What is the band gap of K3GeS3(OH)(H2O)? It is approximately 3.7 eV.

K is a metal, with no band gap.